Eg(Lu2EuSe4) = 1.7 eV.

For ErMn6Sn6, the band gap is zero.

Consider LaErS3, which has a band gap of approximately 1.6 eV.

Another example is TlErP2Se6, with a band gap of 2.13 eV.

Consider ErPdSb, which has a band gap of approximately 0.28 eV.

ErIr4B4 is a metal, with no band gap.